Measured properties

| formula | value [J/g], measured |
|---|---|
| AuCu (P4/mmm): enthalpy absorbed in the second of two steps by which L1_0 AuCu disorders on heating, from the long-period superstructure AuCu II to the disordered fcc alloy | 9.4 |
| Zr (P63/mmc): Enthalpy of the hcp (alpha) to bcc (beta) transformation, H(bcc) minus H(hcp), per gram, of Zr with 50 at.% of its atoms replaced by Ti, at 579 degC and atmospheric pressure (uncertainty 2.0) | 40.9 |